Some typical values of the band-gap energy are 0 eV for YbAlB4, 1.35 eV for YbSe, 0 eV for YbNi2Ge2, 1.6 eV for LaYbS3, 2.6 eV for YbV2BiO8, 0 eV for Yb3In3Ge2Au, 0 eV for YbRh2Si2, 0.4 eV for Yb(MnSb)2, 1.0 eV for YbS and 0 eV for GePtYb.